Table 5. Energy gap of some solids
Material	E_g (eV)
U3Bi4Ni3	0.1
TiNi2Al	0
CeNiAsO	0
Li0.031Ni0.969O	3.84